Energy gap
- La(FeP)₂: 0 eV
- ScV0.2P0.8O4: 4.18 eV